BaSnS2
Energy gap: 2.4 eV

Cs6Sn2Se4(PSe5)2
Energy gap: 2.09 eV

tin(IV) sulfide (SnS2)
Energy gap: 2.2 eV

Mn3SnC
Energy gap: 0 eV

Ca2SnS4
Energy gap: 2.32 eV

Sn0.97Ni0.03O2
Energy gap: 3.76 eV